E_g(ThNCl) = 3.79 eV.

How wide is the forbidden gap in SrCaTa2(NO2)2? It's about 2.35 eV.

Another example is RbTaN2, with a forbidden gap of 2.5 eV.

The forbidden gap in CuH3C4IN amounts to about 2.28 eV.